Consider Tl2Sn2S5, which has a band gap of 1.17 eV.

SnS2 is a semiconductor whose band gap is around 2.2 eV.

What is the band gap of Sn4As3? It has none, as it is a metal.

The band gap of Zr5Sn3 is 0 eV, as it is metallic.

It takes about 2.11 eV to lift an electron across the band gap of KSnAsS5.

MgSnN2's band gap is 2.3 eV.

The valence and conduction bands of Cu2ZnSnS1.84Se2.16 are separated by 1.27 eV.

Cs2ZnSn3Se8 is characterized by a band gap of around 2.12 eV.

U3Cu3Sn4 is metallic, so its band gap is 0 eV.

The accepted value for the band gap of Sn4Se3S is 0.94 eV.